Take the bandgap of CoP3 to be 0.43 eV. CoTa3S6 has no bandgap: it is a metal. CoGe is a metal, with no bandgap. For Li2CoSnS4, the bandgap is 2.42 eV.